Some typical values of the forbidden gap are 3.26 eV for BGGS (BaGa2GeS6), 3.97 eV for Sr0.98Ba0.02SnO3, 4.1 eV for K2BaP2S6, 4.43 eV for Ba2Si5N8, 0.16 eV for BaFe2S3 and 0 eV for Ba3N.